The band gap is 0.25 eV for Ag₂GeTe₃, 1.7 eV for Tl₂GeSe₃, 2.31 eV for Cs₂ZnGe₃Se₈ and 0 eV for Ti₂GeC.